For ThNiAsN, the band gap is zero.

The conduction band of C2H8CdI2N4S2 lies around 3.83 eV above its valence band.

Copper thiocyanate's band gap is about 3.5 eV.

Ni3CuN is a metal (E_g = 0 eV).